Band gap
- SnP₂S₆: 2.3 eV
- CdP₄: 1.0 eV
- Ag₆Ge₁₀P₁₂: 0.76 eV
- Ga0.2In0.8P: 1.54 eV
- ZnGeP₂: 2.2 eV
- KPAuSe₃: 1.93 eV